How wide is the energy gap in Li0.1Zn0.9Ge1.1Ga0.9N3? It's about 3.1 eV.

Sr3BiN is known to have an energy gap of 0.89 eV.

Y2Ta2O5N2 is a semiconductor whose energy gap is approximately 2.2 eV.

The conduction band of indium nitride (InN) lies 0.7 eV above its valence band.

For NdHfO2N, E_g = 3.4 eV.

E_g(copper tantalum nitride (CuTaN2)) = 1.5 eV.